Bi2O2NCN is a semiconductor with a band gap of approximately 1.8 eV.

Cerium nitride (CeN) has no band gap: it is a metal.

Tin nitride (Sn3N4) has a 1.55 eV band gap.

For lutetium mononitride, Eg = 1.6 eV.

Hafnium nitride chloride (HfNCl) has a band gap of about 3.5 eV.

The conduction band of Li3CaMnN3 lies around 1.19 eV above its valence band.

Zirconium nitride (ZrN) is a metal (Eg = 0 eV).

La3Ni2B2N3 is a metal, with no band gap.

MnC2(SN)2 (Eg = 4.2 eV) is a wide-gap material.

The band gap in C8H22N2OBi2I8 amounts to around 1.91 eV.